composition	linear thermal expansion coefficient (experimental) [10⁻⁶/K]
V2O5 (Pmmn, powder, along b, 250 to 853 K)	3.3
HgCl (I4/mmm, in the basal plane, 300 to 450 K)	68.6